## BN (P63/mmc): Pressure coefficient dE/dP of the reflectance feature of the direct excitonic transition (near 6.1 eV) of hexagonal BN under hydrostatic pressure up to 2.5 GPa; negative means a redshift on compression (uncertainty 2 meV/GPa; the authors note that weakening or broadening of the exciton may contribute to the shift)
Experimental results
value: -26 meV/GPa